CaSnO3 (E_g = 4.4 eV) is a wide-gap material.

Ag2SeO3 is a wide-gap material whose gap is 3.72 eV.

The valence and conduction bands of Sr3V2O8 are separated by 3.75 eV.

Fe(IO3)3 has a gap of approximately 2.1 eV.

Take the gap of BaBi4Ti4O15 to be 3.3 eV.

Take the gap of MnO to be 3.6 eV.